Consider strontium niobium oxynitride (SrNbO₂N), which has a forbidden gap of 1.8 eV. CsBa₂SnS₄Cl is a semiconductor. Its forbidden gap is approximately 2.6 eV. Pb0.8Sn0.2S is characterized by a forbidden gap of 1.22 eV. For K₂Sn₂S₅, the forbidden gap is 2.36 eV. The accepted value for the forbidden gap of NaSnP is about 0.95 eV. The forbidden gap is 2.3 eV in Nb₂SnO₆, against 2.0 eV in SnIn₄S₈. Ga₄SnS₇ has a 3.1 eV forbidden gap. The conduction band of Cs2SnCl4.86Br1.14 lies about 4.03 eV above its valence band. Sn₃Se₅S has a forbidden gap of 1.41 eV.